Consider Cs3Sb1.86Bi0.14Cl9, which has a band gap of about 2.88 eV.

Take the band gap of Bi2Te1.5S1.5 to be approximately 0.2 eV.